LiIn(IO3)4 is a wide-gap material with a band gap of 4.27 eV. Take the band gap of Ga(IO3)3 to be 3.94 eV. The conduction band of Sr2PbO4 lies about 1.75 eV above its valence band. Going from Nd4Se3O4 to Ca2V2O7, the band gap rises from 1.87 eV to 2.67 eV. What is the band gap of ZnS0.7O0.3? It is around 3.1 eV.